The accepted value for the band gap of SrCd2P2 is 1.29 eV.

MgSiP2 is known to have a band gap of 2.03 eV.